Some typical values of the gap are 1.8 eV for GaTe0.65Se0.35 and 0.2 eV for Pb0.8Sn0.2Te.